Measured properties

composition, source, value [K per unit delta]
"BaTiO3 (P4mm, powder): Slope of the ferroelectric (tetragonal to cubic) Curie temperature with Ti vacancy content delta in BaTi(1-delta)O(3-2delta), where each Ti vacancy is charge-compensated by two oxygen vacancies; negative means the vacancies lower it", measured, -820